Table 9. Band gap of some solids
Material	E_g (eV)
HfS1.6Se0.4	1.73
PbHfO₃	3.4